The valence and conduction bands of Cu2GeS2.4Se0.6 are separated by 1.57 eV.

$E_g$(SnS1.62Se0.38) = 1.79 eV.